As0.72P0.28 has a 0.17 eV forbidden gap. The forbidden gap in indium monoarsenide (InAs) amounts to 0.36 eV.